- Bi2Te3 (R-3m, rhombohedral tetradymite-type, 15 K): highest zone-centre phonon (measured) 138.7 cm⁻¹
- MgO (Fm-3m, rocksalt, 295 K): highest zone-centre phonon (measured) 396.5 cm⁻¹
- ZnWO4 (P2/c, powder, wolframite, monoclinic, 300 K): highest zone-centre phonon (measured) 908 cm⁻¹
- K3NaCr2O8 (P-3m1, powder, 297 K): highest zone-centre phonon (measured) 943.5 cm⁻¹
- EuVO4 (I41/amd, at 77 K, by Raman scattering, on a single crystal): highest zone-centre phonon (measured) 878 cm⁻¹
- NiS (R3m): highest zone-centre phonon (measured) 370 cm⁻¹
- YTiO3 (Pnma, 80 K): highest zone-centre phonon (measured) 650 cm⁻¹
- CaIr0.7Pt0.3O3 (Cmcm): highest zone-centre phonon (measured) 688 cm⁻¹
- SnGeS3 (P21/c, 4.2 K): highest zone-centre phonon (measured) 432 cm⁻¹
- CsBr (Pm-3m, film): highest zone-centre phonon (measured) 74 cm⁻¹
- LaCoO3 (R-3c): highest zone-centre phonon (measured) 677 cm⁻¹
- CuGeO3 (Pmma, powder, orthorhombic, 300 K): highest zone-centre phonon (measured) 880 cm⁻¹
- CaC6 (R-3m, stage-1 graphite intercalation compound): highest zone-centre phonon (measured) 1511 cm⁻¹
- CaMg(SiO3)2 (C2/c, powder): highest zone-centre phonon (measured) 1074 cm⁻¹
- Ba2CuWO6 (I4/m, polycrystal, 295 K): highest zone-centre phonon (measured) 836.5 cm⁻¹
- CuAlO2 (R-3m, powder, delafossite): highest zone-centre phonon (measured) 767 cm⁻¹